Experimental results

Sr2Mn3As2O2 (I4/mmm, powder, 4 K) by measurement -> unit cell a = 4.131 Å, c = 18.738 Å
Ti3Sb (Pm-3n, 300 K) by measurement -> unit cell a = 5.213 Å
C10H11BrNO (P-1, 113 K) by measurement -> unit cell 10.10 Å³ per atom
Cs2LiVO4 (Cmc21) by measurement -> unit cell a = 6.105 Å, b = 12.226 Å, c = 8.155 Å